AgGaS2's band gap is 2.7 eV. Going from Zn3Ga2Te6 to Na2Ga2GeS6, the band gap rises from 1.53 eV to 3.29 eV. What is the band gap of Eu2Ga3Ir? It has none, as it is a metal.